compound & method & value [1] \\
\hline
C10H8 (P21/c, 295 K): Pressure derivative K' = dK/dP of the bulk modulus at zero pressure, from a third-order Birch-Murnaghan fit to volumes up to 50.7 GPa (with K0 = 8.4 GPa); positive = stiffens under pressure & experiment & 5.5 \\
CaMoO4 (I41/a): EPR g factor along the c axis (gz) of an isolated Gd3+ ion (spin S = 7/2) on the Ca site of CaMoO4, dilute limit (0.015 wt% Gd2O3 in the melt) & experiment & 1.9918 \\
Te2Pd (P-3m1, polycrystal, 295 K): Fractional coordinate z of Te at (1/3, 2/3, z), with the metal at the origin, in PdTe2 with 25% of the Pd replaced by Au, at ambient pressure and room temperature & experiment & 0.2784 \\
SrNbO3 (Pm-3m, film): Axial ratio c/a (1 = cubic, above 1 = c longer than a) of a relaxed epitaxial SrNbO3 film with 50% of the Nb replaced by Ti; a slight tetragonal distortion, seen only at 50% and 60% Ti in a series whose other films were cubic & experiment & 1.005 \\
BaFe2As2 (I4/mmm, powder, tetragonal ThCr2Si2-type, 300 K): B0', third-order Birch-Murnaghan fit over 0-20 GPa & experiment & 3.9 \\
MgO (Fm-3m): Photoelastic coefficient p11: change of the inverse optical (electronic) permittivity along a cube axis per unit normal strain along that same axis, other strains zero, tension positive. Negative means tension raises the permittivity along the strain & experiment & -0.3 \\
NbN (Fm-3m, powder): Curvature of the volume-pressure curve of rock-salt NbN: pressure derivative of the bulk modulus B0' = dB/dP at zero pressure (positive means stiffening under compression; uncertainty 0.2, with B0 = 319 GPa) & experiment & 4.4 \\
Os (P63/mmc, powder, hcp, 300 K): K0', third-order Birch-Murnaghan fit to all data & experiment & 4 \\
ZrTiO4 (Pbcn, ceramic, columbite-type (alpha-PbO2), disordered cations, 300 K): B0', third-order Birch-Murnaghan & experiment & 3.6 \\
BaTiO3 (Amm2, along c, 404 K): Low-frequency relative permittivity along the polar c axis of the tetragonal P4mm phase right at the cubic-tetragonal transition (about 131 °C); the permittivity itself, not a change & experiment & 2200 \\
SiO2 (P43212): Pressure derivative dK/dP of the bulk modulus of alpha-cristobalite at zero pressure, from cell volumes under hydrostatic pressure up to 1.6 GPa (positive: stiffens on compression; K0 = 11.5 GPa) & experiment & 9 \\
NaCl (Fm-3m, polycrystal, 295 K): Logarithmic slope d ln(thermal conductivity)/d ln(density) of rock-salt (B1) NaCl compressed from ambient pressure to about 28 GPa at room temperature; positive means conductivity rises on compression (±0.2) & experiment & 5.5 \\
Sn (I41/amd, 295 K): Electrical resistance of white tin at room temperature under a pressure of 20,000 kg/cm2 (1.96 GPa), divided by its resistance at 1 atm; below 1 means that pressure lowers it (resistance ratio, not corrected for the change of dimensions) & experiment & 0.837 \\
C10H8 (P21/c): Mode Grüneisen parameter -dlnν/dlnV of the intermolecular Raman mode at 107 cm-1 (ambient), from its shift under pressure; positive = stiffens on compression & experiment & 2.9 \\
K2Ce(PO4)2 (P21/c, powder, monoclinic): K0', third-order Birch-Murnaghan, data to 10 GPa & experiment & 5.7 \\
MnF2 (P42/mnm, in the basal plane, 4.2 K): g factor perpendicular to the c axis of an Fe2+ impurity on the Mn site of MnF2, from its hyperfine interaction in applied fields above the spin-flop field at 4.2 K; the spin-only value is 2 & experiment & 2.13 \\
SrRuO3 (Pnma, film, distorted perovskite, pseudocubic description, 300 K): biaxial in-plane strain versus out-of-plane strain, pseudocubic (001) films & experiment & 0.33 \\
BaLiF3 (Pm-3m): Pressure derivative B0' = dB/dP of the bulk modulus of cubic BaLiF3 (positive: it stiffens under compression), from the measured pressure-volume curve up to about 50 GPa, with B0 = 75.9 GPa & experiment & 5.35 \\
Pd (Fm-3m, 1273 K): Minus the base-10 logarithm of the activity coefficient of Nb in solid Pd containing 3.7 at.% Nb at 1273 K, relative to pure Nb metal (positive means dissolving Nb is more favourable than in an ideal solution) & experiment & 8.379 \\
La2O3 (P-3m1, powder): Pressure derivative dB/dP of the bulk modulus of A-type La2O3 at zero pressure, positive meaning stiffening under pressure (fit to volumes up to 9.7 GPa with B0 = 102 GPa; uncertainty 1.0) & experiment & 9.8 \\
SiC (F-43m, 3-layer polytype, film, 298 K): Longitudinal gauge factor (ΔR/R per unit strain) of p-type 3C-SiC under uniaxial tension along [110], current along [110], strain 0 to 350 ppm, at 25 °C. Positive means that resistance rises under tension. Resistance was measured; the authors attribute its change to the hole mobility, which would fall under tension & experiment & 28 \\
Al2O3 (R-3c, 4.2 K): Ground-state g factor perpendicular to the c axis of dilute V3+ (spin 1) on the Al site of corundum & experiment & 1.74 \\
Au2S (Pn-3m, powder): Pressure derivative of the bulk modulus, dB/dP at zero pressure (positive: stiffens under hydrostatic compression), from a third-order Birch-Murnaghan fit over 1-10 GPa on compression in 4:1 methanol-ethanol at room temperature (B0 = 16.4 GPa) & experiment & 8.4 \\
SnO2 (P42/mnm): Mode Grüneisen parameter, (bulk modulus/frequency) times d(frequency)/dP, of the soft B1g Raman mode (121 cm-1) of rutile SnO2 under small hydrostatic pressure; negative means the mode softens under compression & experiment & -10.44 \\
Ti2SnC (P63/mmc, powder, 211 MAX phase, hexagonal, 300 K): K'o, Birch-Murnaghan fit & experiment & 3.9 \\
Bi (R-3m): Pressure derivative K0' of the bulk modulus of the bcc phase of Bi (high-pressure Bi-V), at zero pressure, from a Vinet fit to room-temperature compression data from 10 to 259 GPa (K0 = 38.2 GPa) & experiment & 5.8 \\
BaTiO3 (P4mm, 304 K): Peak relative permittivity, at the ferroelectric Curie point (304 K), of BaTiO3 ceramic with 32% of Ba replaced by Sr & experiment & 3737 \\
TiO2 (P42/mnm, along c): Approximate static relative permittivity of TiO2 in the anatase phase (instead of rutile), electric field along the c axis; the value itself, not a difference, quoted to two figures & experiment & 22 \\
Cd3As2 (I41/acd, powder, tetragonal phase I, 300 K): K0' from Murnaghan fit & experiment & 2.3 \\
TbVO4 (I41/amd, powder, zircon, 300 K): B0', third-order Birch-Murnaghan & experiment & 6.2 \\
AlN (P63mc, film): Static dielectric constant of AlN in the zinc-blende structure instead of wurtzite; the value itself, not a shift & experiment & 8.07 \\
Mg2SiO4 (Pnma, olivine): isentropic K0S' from Brillouin scattering & experiment & 4.2 \\